CdS (wurtzite) has a wider bandgap (2.42 eV) than Ca2CdP2 (1.98 eV). For K2Cd2Te3, the bandgap is 1.93 eV. CdTe exhibits a bandgap of 1.48 eV. Cd0.277Hg0.723Te is characterized by a bandgap of 0.2 eV. Tl2CdGeSe4 has a 1.71 eV bandgap.